LaAgSb2 is a metal, with no band gap. LaNi4Cu is a metal (E_g = 0 eV). What is the band gap of La2C2I2? It has none, as it is a metal. Another example is CsZnLaTe3, with a band gap of 2.12 eV. Consider BaLa2ZnO5, which has a band gap of approximately 4.7 eV. BiLa is a metal, with no band gap.